Band gap
- UCu₅: 0 eV
- UAuCu₄: 0 eV
- USnAu: 0 eV
- uranium beryllide: 0 eV
- C₂RhU₂: 0 eV
- U₃Bi₄Ni₃: 0.1 eV